NaRhO₂
Band gap: 1.8 eV

rhodium
Band gap: 0 eV